| Crystal | Gap (eV) |
|---|---|
| CuAlTe2 | 2.06 |
| Au3Cu | 0 |
| UCu2Ge2 | 0 |
| Cu3YSe3 | 0.88 |
| CeCuAl3 | 0 |
| Cu2O | 2.1 |
| Dy4O4Se3 | 1.32 |
| Dy | 0 |
| DyVO4 | 3.72 |
| Dy3GaS6 | 2.8 |